SmPt2Si2
Gap: 0 eV

U2PtC2
Gap: 0 eV

CePt4Ge12
Gap: 0 eV

Li2PtO3
Gap: 2.3 eV